{"formula": "MnAu2 (I4/mmm, polycrystal): Critical hydrostatic pressure above which the helical (spin-spiral) order of MnAu2 collapses into ferromagnetism in zero field, below 50 K", "source": "experimental", "value [kbar]": 16.4}
{"formula": "Bi (C2/m, Bi-II monoclinic to Bi-III incommensurate host-guest, 300 K): Bi-II to Bi-III, approximate onset", "source": "experimental", "value [kbar]": 26}